Ru2Sc is a metal, with no band gap.

Scandium diboride (ScB2) is metallic, so its band gap is 0 eV.

Ba3Sc0.5In1.5O5Cu2S2 is a semiconductor. Its band gap is 2.09 eV.

The valence and conduction bands of cerium scandate are separated by 2.91 eV.